SnS1.88Se0.12
Band gap: 2.01 eV

SnS
Band gap: 1.08 eV

CePt₂Sn₂
Band gap: 0 eV

K₂Sn₂S₅
Band gap: 2.36 eV